Experimental results

Experiment gives RbCl (Fm-3m) a longitudinal speed of sound of 3.077 km/s.
Experiment gives Sr2ZnSb2 (P63/mmc, polycrystal, 295 K) a longitudinal speed of sound of 3.767 km/s.
Experiments find that GdScO3 (Pnma, averaged as for a polycrystal, from the elastic constants) has a longitudinal speed of sound of 6.57 km/s.
Experiment gives BaSnO3 (Pm-3m, polycrystal, 95% dense) a longitudinal speed of sound of 6.373 km/s.
Experiments find that HfCoSb (F-43m, ceramic, half-Heusler) has a longitudinal speed of sound of 4.703 km/s.
Experiments find that AgInSe2 (I-42d, by ultrasonic resonance interference, on a polycrystal) has a longitudinal speed of sound of 3.3 km/s.
Experiment gives TiCoSb (F-43m, ceramic, half-Heusler) a longitudinal speed of sound of 5.691 km/s.
Experiment gives CdSe (P63mc, polycrystal, 295 K) a longitudinal speed of sound of 3.68 km/s.
Experiment gives Ag2S0.95Se0.05 (P21/c) a longitudinal speed of sound of 2.93 km/s.
Experiment gives Ag2Se0.95S0.05 (P212121) a longitudinal speed of sound of 3.2 km/s.
Experiments find that Cu (Fm-3m, 298 K) has a longitudinal speed of sound of 4.726 km/s.
Experiments find that AgBiSe2 (Fm-3m) has a longitudinal speed of sound of 2.889 km/s.
Experiments find that KCl (Fm-3m) has a longitudinal speed of sound of 4.09 km/s.